Eg(copper scandium oxide) = 3.5 eV. The band gap of Rb₃Na(MoO₄)₂ is about 4.84 eV.